How wide is the forbidden gap in EuC₄O₄? It's about 2.64 eV. For C₆Li, the forbidden gap is zero. The forbidden gap of ScC is 0 eV, as it is metallic. Ag₂CO₃ is characterized by a forbidden gap of around 2.5 eV. For La₂C₃, the forbidden gap is zero. The forbidden gap in BC₂N amounts to approximately 2.0 eV.